GaTe0.6Se0.4 is a semiconductor whose energy gap is about 1.78 eV. In0.4Ga1.6HgSe4 is a semiconductor whose energy gap is around 1.99 eV. UAsSe has no energy gap: it is a metal. How wide is the energy gap in CuGa0.25In0.75Se2? It's 1.13 eV. Take the energy gap of Pb2Se2O7 to be about 3.49 eV. HfS1.66Se0.34 has an energy gap of around 1.73 eV. Hf3SeS5 exhibits an energy gap of 1.73 eV. Li5AlSe4 is a wide-gap material whose energy gap is about 3.65 eV. Cu2.05Mn0.98Sn0.99Se4 is a semiconductor. Its energy gap is 1.21 eV. Consider PdSe, which has an energy gap of approximately 0.2 eV.